The valence and conduction bands of lutetium orthophosphate are separated by 8.27 eV. InSbMoO₆ is a semiconductor whose bandgap is around 2.9 eV. E_g(Gd₂Ti₂S₂O₅) = 1.88 eV. Ba₃Lu₄O₉ is known to have a bandgap of around 5.64 eV.